Band gap
- BaPd(IO3)4: 1.97 eV
- FePd3: 0 eV
- ScPdSb: 0.23 eV
- Ge2Pd2Yb: 0 eV
- PdSe: 0.2 eV
- Pm: 0 eV